The band gap is 3.51 eV in RbPb₂Br₅, against 2.06 eV in Tl₂TeBr₆.